Th is metallic, so its band gap is 0 eV.

ThAsSe is a metallic conductor, and has no band gap.

What is the band gap of ThNi5? It has none, as it is a metal.

Ba2ThS6 has a 2.46 eV band gap.